Ca2BN2Cl has a gap of 3.99 eV. The accepted value for the gap of Na3Sn2ClF6 is approximately 3.88 eV. For CsSnBrCl2, the gap is approximately 2.42 eV. Cs3Bi2I6Cl3 is a semiconductor whose gap is 2.07 eV.